The gap in Cs3Sb1.7Bi0.3Cl9 amounts to about 2.85 eV.

Mg3Sb1.4Bi0.6 possesses a gap of about 0.27 eV.

EuRu4Sb12 has a gap of 0 eV. It is a metal.

The valence and conduction bands of Na2KSb are separated by 1.0 eV.

LaAgSb2 is a metal ($E_g$ = 0 eV).

The accepted value for the gap of Sn2SbS1.8Se0.2I3 is approximately 1.6 eV.